Table 7. Gap of some solids
Material	E_g (eV)
CdHgC₄(SN)₄	3.27
Hg₂Nb₂O₇	1.8
mercury(II) bromide	3.6
dimercury diiodide	2.37
Hg₂TeBr₃	2.03
Hg₃AsSe₄Br	2.1